It takes around 2.7 eV to lift an electron across the band gap of silver gallium disulfide (AgGaS2).

Consider Cu0.635Ga0.62Ge0.375S2, which has a band gap of about 2.29 eV.